The band gap of Ba2Ti2Fe2As4O is 0 eV, as it is metallic.

The band gap of CaFe2O4 is around 1.9 eV.

Ca2FeOsO6 is a semiconductor with a band gap of 1.2 eV.

The band gap of FeAsS (0.78 eV) is narrower than that of In2FeS4 (1.38 eV).

How wide is the band gap in BaFe2(PO4)2? It's approximately 1.5 eV.

The conduction band of Al2(FeSi)3 lies approximately 0.18 eV above its valence band.

Al(FeB)2 has no band gap: it is a metal.

Another example is FeNbO4, with a band gap of about 2.05 eV.

EuFe2P2 has no band gap: it is a metal.